BaGa2SnSe6 is known to have a band gap of about 1.95 eV.

The conduction band of digallium trisulfide lies around 2.84 eV above its valence band.

RbGaGeS4's band gap is about 3.26 eV.

Ga2Se0.3Te2.7 is characterized by a band gap of about 1.15 eV.

What is the band gap of silver gallium sulfide (AgGaS2)? It is 2.7 eV.

The conduction band of Cs2Ga2Se5 lies 2.08 eV above its valence band.

YGG has a band gap of 6.6 eV.

Gallium tantalate has a 4.61 eV band gap.

The band gap in Cu2Ga4Te7 amounts to about 1.04 eV.

CeAl2Ga2 is a metal (Eg = 0 eV).